Zn0.25Mn0.75Ga2Se4's band gap is approximately 2.52 eV.

Co2MnGa is a metal ($E_g$ = 0 eV).

GaMo3 is a metal, with no band gap.

GaInO3 is characterized by a band gap of 3.3 eV.

GaZr2 is a metal ($E_g$ = 0 eV).

Cu0.635Ga0.62Ge0.375S2 has a 2.29 eV band gap.